Experimental results

Task: give the experimental result for Mn2GeO4 (Pnma, powder, olivine, 300 K).
Answer: bulk modulus 123 GPa

Task: give the experimental result for BN (P63/mmc, hexagonal layered, AA' stacking).
Answer: bulk modulus 25.6 GPa